Bandgap
- SnTe: 0.18 eV
- AgTe: 0.73 eV
- PbTe0.65Se0.35: 0.3 eV
- AgIn5Te8 (alloy): 0.99 eV